Task: give the experimental result for Ag2SeO3 (P21/c).
Answer: unit cell 14.53 Å³ per atom

Task: give the experimental result for Bi2Se3 (R-3m, film, 10 layers).
Answer: unit cell a = 4.17 Å, c = 28.56 Å

Task: give the experimental result for Rb3V5O14 (P31m, 296 K).
Answer: unit cell a = 8.709 Å, c = 5.277 Å, 15.76 Å³ per atom

Task: give the experimental result for Ti0.94Zr0.06O2 (C2/m, nanostructure).
Answer: unit cell a = 12.268 Å, b = 3.745 Å

Q: What unit cell has been measured for CH3NH3Pb0.46Sn0.54I3 (I4cm, tetragonal perovskite)?
A: a = 8.82 Å, c = 12.65 Å.

Task: give the experimental result for ZrAl4C4 (P-3m1, powder).
Answer: unit cell a = 3.325 Å, c = 21.972 Å

Q: What unit cell has been measured for Sm5Ga3 (P4/ncc, 293 K)?
A: a = 7.803 Å, c = 14.188 Å, 26.99 Å³ per atom.

Q: What unit cell has been measured for MgNH6PO5 (Pmn21, powder, orthorhombic dittmarite, MgNH4PO4.H2O, 291 K)?
A: a = 5.62 Å, b = 8.745 Å, c = 4.783 Å.

Task: give the experimental result for ThCuPO (P4/nmm).
Answer: unit cell c = 8.283 Å

Task: give the experimental result for PbTe (Fm-3m, powder, 295 K).
Answer: unit cell a = 6.465 Å

Q: What unit cell has been measured for Zr (P63/mmc)?
A: a = 3.232 Å, c = 5.147 Å, 23.28 Å³ per atom.

Q: What unit cell has been measured for LaGaO3 (Pnma)?
A: a = 5.49 Å, b = 7.771 Å, c = 5.523 Å, 11.78 Å³ per atom.

Task: give the experimental result for Ho2Ir2O7 (Fd-3m, powder, pyrochlore, 295 K).
Answer: unit cell a = 10.175 Å

Task: give the experimental result for CeSnRh (P-62m, powder).
Answer: unit cell a = 7.458 Å, c = 4.086 Å

Task: give the experimental result for LiH5C3O2 (P21/c, 100 K).
Answer: unit cell 9.30 Å³ per atom

Q: What unit cell has been measured for LiGaSe2O6 (I-42d, 173 K)?
A: a = 10.54 Å, c = 9.828 Å, 13.65 Å³ per atom.